Measured properties

## GaAs (F-43m, powder): Relative increase of the lattice constant over pure GaAs, (a_AlAs - a_GaAs)/a_GaAs, with all of the Ga replaced by Al (positive means expansion)
Measured results
value: 14.8 x 10^-4